The band gap of Rh₂Sr is 0 eV, as it is metallic. With a band gap of 0.6 eV, RhSe₂ is a semiconductor. Eg(BiRhO₃) = 1.3 eV. Ti₂Rh is a metallic conductor, and has no band gap.